Measured properties

MgO (Fm-3m): Largest Mg fraction at which rock-salt Ni(1-x)Mg(x)O is still a homogeneous antiferromagnet (Ni fraction 0.63 or more); with more Mg, up to x = 0.6, the antiferromagnetism is frustrated by measurement -> value 0.37 Mg fraction x in Ni(1-x)Mg(x)O